Tungsten diboride (WB₂) is a metal ($E_g$ = 0 eV). The valence and conduction bands of Ba₂La₂Zn(WO₆)₂ are separated by 3.75 eV. For SnWO₄ (α), $E_g$ = 1.7 eV. Zirconium tungstate (ZrW₂O₈) is known to have a bandgap of around 4.0 eV. Tungstia has a bandgap of about 2.7 eV. For CsAl0.33W1.67O6, $E_g$ = 3.5 eV.